Laboratory data

Ca4Be2Al2Si9H2O28 (Cmcm) by measurement -> unit cell a = 23.19 Å, b = 5.005 Å, c = 19.39 Å, 11.97 Å³ per atom
Nd0.6Gd0.4AlO3 (Pnma, 295 K) by measurement -> unit cell a = 5.292 Å
YbInPd2 (Fm-3m, powder, 295 K) by measurement -> unit cell a = 6.66 Å
C2H8N6NiS2 (P21/c, 293 K) by measurement -> unit cell b = 6.941 Å